[experimental] C10H5FN2 (P-1, 293 K): unit cell = 11.77 Å³ per atom